CuCrO2 is a wide-gap material. Its gap is 3.2 eV.

It takes 0.84 eV to lift an electron across the gap of HgCr2Se4.

What is the gap of CrSb? It has none, as it is a metal.

What is the gap of Cr2AlC? It has none, as it is a metal.

The accepted value for the gap of CrI3 is 1.2 eV.

The conduction band of Sr2CrNbO6 lies around 2.36 eV above its valence band.